Measured properties

By experiment, one obtains for CdH6C4SN3ClO3 (P-1, 100 K) a unit cell of 10.72 Å³ per atom.
Measurements on CuMoO4 (P-1) yield a unit cell of 12.68 Å³ per atom.
By experiment, one obtains for Bi2Te1.85S1.15 (R-3m) a unit cell of a = 4.241 Å, c = 29.578 Å.
By experiment, one obtains for NiPSe3 (C2/m) a unit cell of a = 6.14 Å.
Measurements on SmCd2 (P-3m1) yield a unit cell of a = 4.979 Å, c = 3.458 Å, 24.75 Å³ per atom.
By experiment, one obtains for BiSCl (Pnma) a unit cell of a = 7.751 Å, b = 3.995 Å, c = 9.992 Å, 25.79 Å³ per atom.
Measurements on K4MgW3O12 (P-1, 293 K) yield a unit cell of 17.53 Å³ per atom.
By experiment, one obtains for C21H14O2Se (P1, 293 K) a unit cell of 10.96 Å³ per atom.
By experiment, one obtains for SmMgGa (P-62m) a unit cell of a = 7.376 Å.
Measurements on Nb3O7F (Cmmm, powder) yield a unit cell of a = 20.693 Å, b = 3.839 Å, c = 3.938 Å.
By experiment, one obtains for HoNi4B (P6/mmm, 300 K) a unit cell of a = 4.97 Å, c = 6.942 Å, 12.37 Å³ per atom.
By experiment, one obtains for CoBMo (Pnma) a unit cell of a = 5.741 Å, b = 3.232 Å, c = 6.634 Å, 10.26 Å³ per atom.
By experiment, one obtains for NaFeAs (P4/nmm) a unit cell of c = 7.056 Å.
Measurements on CsHgAsSe3 (P21/c, 296 K) yield a unit cell of 31.83 Å³ per atom.
Measurements on C31H27NO (P1) yield a unit cell of a = 7.284 Å, b = 9.462 Å, c = 18.426 Å.
By experiment, one obtains for Nd(MnSi)2 (I4/mmm, powder) a unit cell of a = 4.015 Å, c = 10.522 Å.
Measurements on Cr2P4O13 (P21/c) yield a unit cell of 11.81 Å³ per atom.
By experiment, one obtains for MoB2 (R-3m) a unit cell of a = 3.01 Å.
By experiment, one obtains for AlH14C5NCl2 (P212121, 150 K) a unit cell of a = 6.254 Å, b = 10.333 Å, c = 15.131 Å, 10.63 Å³ per atom.
Measurements on Cd0.98Al0.02Cr2Se3.95 (Fd-3m) yield a unit cell of a = 10.744 Å.
By experiment, one obtains for La4MgOs (F-43m, powder) a unit cell of a = 14.362 Å.
By experiment, one obtains for LuCuMg2 (Pmma, polycrystal) a unit cell of a = 13.409 Å, b = 3.666 Å, c = 13.773 Å.
Measurements on TaH6C2Br3O2 (P-1, 100 K) yield a unit cell of 14.38 Å³ per atom.
Measurements on Gd4TiSe4O4 (C2/m) yield a unit cell of 19.56 Å³ per atom.